Values from experiment

## Fe5PB2 (I4/mcm, tetragonal Cr5B3-type)
Experimental results
saturation moment per atom: 1.075 μB

## La5CoRe3O16 (P-1, powder, 2 K)
Experimental results
saturation moment per atom: 0.052 μB

## Mn0.40Fe2.60O4 (Fd-3m, nanostructure, 5 K)
Experimental results
saturation moment per atom: 0.6031 μB

## ErTiFe11 (I4/mmm, 5 K)
Experimental results
saturation moment per atom: 0.7538 μB

## LaCrSb3 (Pbcm)
Experimental results
saturation moment per atom: 0.324 μB

## Sc0.8Nb0.2Fe2 (P63/mmc, 4 K)
Experimental results
saturation moment per atom: 0.8633 μB

## KTmSe2 (R-3m, along c, 2 K)
Experimental results
saturation moment per atom: 1.55 μB

## CrSiTe3 (R-3, 2 K)
Experimental results
saturation moment per atom: 0.56 μB

## Fe2MnGe (P63/mmc)
Experimental results
saturation moment per atom: 1.375 μB

## SmCo10Mo2 (I4/mmm, 4.2 K)
Experimental results
saturation moment per atom: 0.7308 μB

## ZrMnP (Pnma, orthorhombic TiNiSi-type, 2 K)
Experimental results
saturation moment per atom: 0.6 μB

## UBiTe (P4/nmm, along c, 2 K)
Experimental results
saturation moment per atom: 0.7333 μB